The valence and conduction bands of Ca2Si5N8 are separated by around 4.96 eV. Ca2ZnN2 is known to have a forbidden gap of around 1.6 eV.